- HoCoO3 (Pnma, at 1.5 K, by neutron diffraction, on a polycrystal, for Ho): ordered moment (experimental) 6.48 μB
- Ba3LaRu2O9 (P63/mmc, 6-layer polytype, powder, for Ru, 1.5 K): ordered moment (experimental) 1.3 μB
- Co (Fm-3m, film, 21.6 nm, cubic close-packed (fcc), nanocrystalline, for Co, 300 K): ordered moment (experimental) 1.8 μB
- TbCo4B (P6/mmm, for Co): ordered moment (experimental) 0.6 μB
- UO2 (Fm-3m, for U): ordered moment (experimental) 1.74 μB
- Cr4FeCuS8 (F-43m, powder, for Fe): ordered moment (experimental) 3.06 μB
- Mn3Si2Te6 (P-31c, for Mn): ordered moment (experimental) 4.55 μB
- TiNiO3 (R-3, for Ni): ordered moment (experimental) 2.25 μB
- DyTiGe (P4/nmm, give or take 0.2, at 2 K, by neutron diffraction, on a powder, for Dy): ordered moment (experimental) 9.4 μB
- Co3Sn2S2 (R-3m, rhombohedral shandite, for Co, 8 K): ordered moment (experimental) 0.28 μB
- Sr2CoO2Cu2S2 (Immm, powder, for Co, 5 K): ordered moment (experimental) 3.81 μB
- Cu3Nb2O8 (P-1, powder, triclinic, polar helicoidal magnetic phase, for Cu, 1.6 K): ordered moment (experimental) 0.89 μB